The bandgap of strontium chromate is around 2.44 eV.

Another example is SrCuO2, with a bandgap of around 1.42 eV.

ZnBi12O20 is known to have a bandgap of approximately 2.69 eV.

Zn0.9Ga0.1N0.1O0.9 is a semiconductor whose bandgap is about 2.82 eV.

Lithium metavanadate is characterized by a bandgap of 3.1 eV.

Bi2Fe4O9 is a semiconductor. Its bandgap is 2.1 eV.

Scandium niobate is characterized by a bandgap of 4.8 eV.

The bandgap in BaZr0.84Fe0.16O3 amounts to around 3.0 eV.

The accepted value for the bandgap of Cu6Ge6O24H12 is 3.76 eV.

The accepted value for the bandgap of nickel aluminum oxide is 3.34 eV.